composition, source, static permittivity
"Ca3TaGa3(SiO7)2 (P321, along c, 295 K)", experimental, 22
"C10H8 (P21/c, least principal value, 295 K)", experimental, 2.2